For SnS1.25Se0.75, the forbidden gap is 1.71 eV. InCuSeS is known to have a forbidden gap of around 1.2 eV.